Some typical values of the band gap are 0.85 eV for Gd2Cl3, 0.39 eV for Gd2CCl2, 3.14 eV for Rb2SnBr3Cl3, 2.77 eV for Cs2BiAgCl6, 3.27 eV for Rb7Sb3Cl16 and 1.38 eV for Cs2SnI5.28Cl0.72.